Zn0.11Cd0.89Se
Band-gap energy: 1.82 eV

Ca2ZnN2
Band-gap energy: 1.6 eV

Zn0.83Cd0.17Se
Band-gap energy: 2.49 eV

FeZnMo3O8
Band-gap energy: 1.2 eV